Table 8. Bandgap of some solids
Material	Eg (eV)
Li2Ti6O13	3.52
K3Li2Nb5O15	3.2
SmInO3	4.12
In2Ge2O7	4.43